CsZn0.25W1.75O6 has a 3.5 eV energy gap.

The conduction band of Cu₃LiSn₂O₆ lies 2.2 eV above its valence band.

Pr₂Ru₂O₇ is known to have an energy gap of around 0.25 eV.

Y₂NiMnO₆ (E_g = 1.68 eV) is a semiconductor.

HfO₂ has a 5.8 eV energy gap.

For K₄Nb₆O₁₇, the energy gap is 3.3 eV.